Reported measurements

Experiments find that TaS2 (P63/mmc, in the basal plane) has a plasma energy of 2.98 eV. Experiment gives LaAgSb2 (P4/nmm, in the basal plane, 295 K) a plasma energy of 5.01 eV.